Band gap
- Hg3Se2Br2: 2.22 eV
- CsHgBr3: 3.0 eV
- Hg3S2I2: 2.25 eV
- C4H19Cs19Hg7N4Se19: 2.1 eV